Measured properties

## Ga2O3 (C2/m, Hall, 295 K)
Experimental results
electron mobility: 160 cm²/(V s)

## InN (P63mc, 1.5e+17 carriers per cm³, Hall, 295 K)
Experimental results
electron mobility: 3280 cm²/(V s)

## Al0.7Ga0.3N (P63mc, 3.3e+19 carriers per cm³, Hall, 295 K)
Experimental results
electron mobility: 25 cm²/(V s)

## In0.91Ga0.09As (F-43m, Hall, 295 K)
Experimental results
electron mobility: 16000 cm²/(V s)

## In3GaAs4 (F-43m, 1.3e+16 carriers per cm³, Hall, 300 K)
Experimental results
electron mobility: 9100 cm²/(V s)

## BiSe (P-3m1, polycrystal, Hall, 300 K)
Experimental results
electron mobility: 26.19 cm²/(V s)

## GaN (P63mc, Hall, 295 K)
Experimental results
electron mobility: 1265 cm²/(V s)

## CdTe (F-43m, 295 K)
Experimental results
electron mobility: 1050 cm²/(V s)

## Se (P21/c, drift, 295 K)
Experimental results
electron mobility: 1.6 cm²/(V s)

## WSe2 (P63/mmc, 1e+17 carriers per cm³, Hall, 295 K)
Experimental results
electron mobility: 100 cm²/(V s)

## InAs0.65P0.35 (F-43m, Hall, 300 K)
Experimental results
electron mobility: 5300 cm²/(V s)

## PbTe (Fm-3m, Hall, 295 K)
Experimental results
electron mobility: 1600 cm²/(V s)

## Ga2O3 (C2/m, film, Hall, 295 K)
Experimental results
electron mobility: 184 cm²/(V s)

## ScN (Fm-3m, 3.7e+18 carriers per cm³, Hall, 295 K)
Experimental results
electron mobility: 284 cm²/(V s)

## PbS (Fm-3m, Hall, 295 K)
Experimental results
electron mobility: 560 cm²/(V s)

## CdSe (P63mc, 295 K)
Experimental results
electron mobility: 650 cm²/(V s)